Q: What effective paramagnetic moment has been measured for CePd2Ge2 (I4/mmm, at 300 K, from the magnetic susceptibility, on a polycrystal)?
A: 2.5 μB.

Task: give the experimental result for PrPd3S4 (Pm-3n, from the magnetic susceptibility, on a polycrystal).
Answer: effective paramagnetic moment 3.55 μB

Q: What effective paramagnetic moment has been measured for EuS (Fm-3m, on a single crystal)?
A: 7.9 μB.

Task: give the experimental result for EuIrSi3 (I4mm, from the magnetic susceptibility, on a polycrystal).
Answer: effective paramagnetic moment 7.7 μB